Table 7. Energy gap of some solids
Material	Eg (eV)
hafnium (Hf)	0
Hf5Re24	0